Lead magnoniobate (Pb₃MgNb₂O₉) has a 3.41 eV forbidden gap.

Iron orthoniobate (FeNbO₄) exhibits a forbidden gap of 2.05 eV.